Experimental results

Measurements on HoBr3 (R-3) yield a melting point of 1187 K.

Measurements on USb (Fm-3m) yield a melting point of 2123 K.

By experiment, one obtains for Se (P3221) a melting point of 494.2 K.

Measurements on AgSbS2 (Fm-3m) yield a melting point of 787 K.

By experiment, one obtains for SnBr2 (Pnma) a melting point of 505.1 K.

By experiment, one obtains for OsO4 (C2/c) a melting point of 313 K.

By experiment, one obtains for C5H14ClN3 (P21/c) a melting point of 485 K.

Measurements on TaSi2 (P6222) yield a melting point of 2313 K.